What is the energy gap of Sn(IO3)4? It is 3.96 eV.

For Sc(IO3)3, the energy gap is 4.52 eV.

The energy gap in Fe(IO3)3 amounts to around 2.1 eV.

Hg3AsSe4I's energy gap is 2.13 eV.

Consider Pb3.0SBr1.2I2.8, which has an energy gap of 2.26 eV.

The energy gap of CsSnIBr2 (1.65 eV) is narrower than that of Tl6SeI4 (1.86 eV).

SbTeI has an energy gap of 1.28 eV.

Another example is LuI3, with an energy gap of approximately 4.2 eV.

For Tl6SI4, the energy gap is 2.04 eV.